What is the band gap of NpIr2? It has none, as it is a metal.

What is the band gap of NpBe13? It has none, as it is a metal.

NpOs2 is a metal (Eg = 0 eV).

NpSn3 is a metal (Eg = 0 eV).

CeNi5 is a metal (Eg = 0 eV).

Rb1.56Ni0.78Ti7.22O16 is characterized by a band gap of 2.45 eV.

The valence and conduction bands of Y2NiMnO6 are separated by about 1.68 eV.

What is the band gap of NbNi2Ga? It has none, as it is a metal.

NiHf2 has no band gap: it is a metal.

For LuNiAl, the band gap is zero.